The gap is 1.28 eV for Li2MnSn3S8 and 2.5 eV for MnGa2Se4.